Experimental results

composition, source, value [1e10 dyn/cm2]
"C6H6 (Pbca, 250 K): Normal stress along b per unit strain along c, other strains held at zero (stiffness c23; tension positive), at 250 K. With c12 and c22 it sets the small-strain response of the b axis to biaxial strain e in the (010) plane: db/b = -e(c12+c23)/c22", measured, 3.9